For dilithium peroxide, E_g = 3.0 eV.

Another example is ZnCd3O4, with a bandgap of 2.8 eV.

Gadolinium orthochromite's bandgap is 3.21 eV.

Co0.6Zn0.4Fe2O4's bandgap is about 1.32 eV.